formula	value (experimental) [%]
Ba (Im-3m, 295 K): Approximate amount by which the isothermal bulk modulus of bcc Ba, compressed to 10 kbar at 295 K, lies below the 0 K bulk modulus at the same volume (positive means softer when warm)	3
LiV2O4 (Fd-3m, film): Change of the lattice constant along [001] relative to bulk (negative means shorter) in a LiV2O4 film under 2.2% biaxial tensile epitaxial strain in the (001) plane; such films typically show -0.5 to -1.5%	-0.6
LiMnAs (P4/nmm, film): Change in unit-cell volume from bulk LiMnAs (positive is expansion) under about 0.4% biaxial tension in the (001) plane, in an epilayer fully strained to InAs (in-plane spacing 4.283 Å against 4.267 Å in the bulk); the c axis contracts	0.2
Ru (P63/mmc, powder): Increase of the c/a ratio of hcp Ru on quasi-hydrostatic compression from ambient pressure to 150 GPa at room temperature, in percent (positive means c/a rises, here from about 1.583 to 1.593)	0.6
V3Si (Pm-3n, film, 303 K): Change of the out-of-plane lattice parameter at room temperature, relative to unstrained V3Si (negative = contraction), in a polycrystalline, <210>-textured film held in biaxial in-plane tension by thermal mismatch with oxidized silicon after cooling from 1000 °C. The in-plane strain itself was not measured, and the film is not (001)-oriented	-0.3
Cr2FeS4 (Fd-3m): Approximate volume decrease of the cubic spinel phase of FeCr2S4 at its isostructural electronic (Mott) transition, which sets in near 7 GPa on compression (positive means the volume shrinks)	1
GaP (F-43m, film): In-plane tensile strain of the GaP layers (positive is stretched relative to bulk GaP) in a GaAs/GaP (001) superlattice with 16.2 A of GaAs and 11.0 A of GaP per period, whose GaAs layers are compressed by 0.7%	3
CdS (Fm-3m): Approximate size of the volume drop when rock-salt CdS transforms to the low-temperature-KCN-type polymorph near 560 kbar at room temperature, from the diffraction-measured cells (positive: the new phase is denser)	0.8